Cs2TiAg2S4 possesses a band gap of around 2.44 eV. With a band gap of 3.1 eV, BIT (Bi4Ti3O12) is a wide-gap material.